Fe2Ge2Yb has no band gap: it is a metal. FeAs is a metal ($E_g$ = 0 eV). BaZr0.96Fe0.04O3 is a wide-gap material whose band gap is 3.4 eV. Take the band gap of FeSi2 to be about 0.85 eV. The band gap of Fe3Th7 is 0 eV, as it is metallic. The conduction band of Y3Fe5O12 lies 2.8 eV above its valence band.